Reported measurements

formula & method & magnetic order \\
\hline
CeTiGe (P4/nmm, down to 0.4 K, by susceptibility and specific heat) & experiment & none \\
GdInCu2 (Fm-3m, by neutron diffraction) & experiment & antiferromagnetic \\
RbCuCl3 (C2, in an incommensurate helical pattern close to the 120° structure, by neutron diffraction, on a powder, at low temperature) & experiment & antiferromagnetic \\
Cs3Cr2Br9 (P63/mmc, with a singlet ground state of Cr dimers, at 50 to 100 mK, by elastic and inelastic neutron scattering, on a single crystal) & experiment & none \\
Mn1.6Ga (P4/mmm, tetragonal, reduced-cell L1_0 type, 300 K) & experiment & ferrimagnetic \\
Li2VSiO5 (P4/nmm, in collinear stripes within each layer, by nuclear magnetic resonance, on single crystals and powders, at low temperature) & experiment & antiferromagnetic \\
Cs2Cu3SnF12 (P21/c, monoclinic distorted kagome (low temperature)) & experiment & antiferromagnetic \\
Nd0.75Ba0.25MnO3 (Pnma, orthorhombic distorted perovskite (pseudocubic)) & experiment & ferromagnetic \\